The accepted value for the forbidden gap of barium aluminum sulfide (BaAl2S4) is about 4.1 eV. It takes 2.42 eV to lift an electron across the forbidden gap of Li2CoSnS4. For Rb6(PS5)(P2S10), $E_g$ = 2.3 eV. Tantalum trisulphide is known to have a forbidden gap of 0.14 eV.